Pb3.0SBr2.6I1.5
Bandgap: 2.33 eV

Li6PS5I
Bandgap: 3.91 eV

K2BaSnS4
Bandgap: 3.09 eV

Cu0.59Ga0.575Ge0.42S2
Bandgap: 2.41 eV

Ag2ZnSiS4
Bandgap: 3.28 eV

Pb0.975Na0.025Se0.5S0.25Te0.25
Bandgap: 0.28 eV

CrAg(PS3)2
Bandgap: 1.32 eV

barium titanium sulfide (BaTiS3)
Bandgap: 0.3 eV

Nb2CS2
Bandgap: 0 eV

Li2EuGeS4
Bandgap: 2.54 eV